{"formula": "YbClO (R-3m)", "source": "lab-measured", "Néel temperature [K]": 1.3}
{"formula": "NdPtSi (I41md)", "source": "lab-measured", "Néel temperature [K]": 3.8}
{"formula": "SmH2 (Fm-3m, from the magnetic susceptibility)", "source": "lab-measured", "Néel temperature [K]": 9}
{"formula": "CeZn (Pm-3m)", "source": "lab-measured", "Néel temperature [K]": 30}
{"formula": "CrSb2 (Pnnm, roughly, by magnetic susceptibility and resistivity, on a single crystal)", "source": "lab-measured", "Néel temperature [K]": 273}
{"formula": "Co2B2O5 (P-1, by magnetisation and heat capacity, on a single crystal)", "source": "lab-measured", "Néel temperature [K]": 45}
{"formula": "NiNb2O6 (Pbcn, give or take 0.3, by muon spin relaxation, on a powder)", "source": "lab-measured", "Néel temperature [K]": 5.7}
{"formula": "Pr2CuO4 (I4/mmm, of the Cu moments, by neutron scattering, for Cu)", "source": "lab-measured", "Néel temperature [K]": 284}